CsH3(SeO3)2 is characterized by a bandgap of 4.77 eV. Another example is Cs2LiVO4, with a bandgap of about 3.7 eV. Eg(Cs2HgSe2) = 2.9 eV. Consider Cs4PbBr6, which has a bandgap of about 3.9 eV. With a bandgap of about 2.3 eV, CsSn0.28Ge0.72Br3 is a semiconductor. How wide is the bandgap in Cs2SnCl2.68Br3.32? It's 3.55 eV.